## Sr2FeO4 (I4/mmm, powder, 1.8 K): Component τ of the propagation vector k = (τ, τ, 0) of the ground-state cycloidal spin spiral at 1.8 K in zero field; spins are parallel within each (110) Fe plane and the spiral's phase advances about 49° from one plane to the next (τ = 0 would be ferromagnetic, τ = 0.25 a 90° spiral)
Experimental results
value: 0.1366 reciprocal lattice units